Laboratory data

## C6H14N20O6 (P21/c)
Measured results
highest zone-centre phonon: 3568 cm⁻¹

## BaSbO3 (Fm-3m, powder, breathing-distorted cubic perovskite)
Measured results
highest zone-centre phonon: 672 cm⁻¹

## Cs3Bi2Br9 (P-3m1, film, trigonal, 300 K)
Measured results
highest zone-centre phonon: 191 cm⁻¹

## SmFeO3 (Pnma, powder, 80 K)
Measured results
highest zone-centre phonon: 640.5 cm⁻¹

## Gd0.96Eu0.04H3O3 (P63/m, nanostructure)
Measured results
highest zone-centre phonon: 3616 cm⁻¹

## GaTe (C2/m, monoclinic layered, 300 K)
Measured results
highest zone-centre phonon: 280 cm⁻¹

## CaWO4 (I41/a)
Measured results
highest zone-centre phonon: 911 cm⁻¹

## C2N2 (Pbca, 20 K)
Measured results
highest zone-centre phonon: 2340 cm⁻¹

## Sn (I41/amd, film, beta (body-centred tetragonal), 300 K)
Measured results
highest zone-centre phonon: 125 cm⁻¹

## Al2ZnO4 (Fd-3m)
Measured results
highest zone-centre phonon: 758 cm⁻¹

## Zn0.93Mn0.07Se (F-43m, 80 K)
Measured results
highest zone-centre phonon: 228.3 cm⁻¹

## CdSe0.32Te0.68 (F-43m)
Measured results
highest zone-centre phonon: 170 cm⁻¹